What is the band gap of ScMo6S8? It has none, as it is a metal. It takes 2.42 eV to lift an electron across the band gap of CsAgCdS2.